Measured properties

Measurements on Rh17S15 (Pm-3m, cubic miassite, 295 K) yield a resistivity of 130 μΩ cm. By experiment, one obtains for K1.06NbTe2 (P-6m2, 300 K) a resistivity of 527 μΩ cm.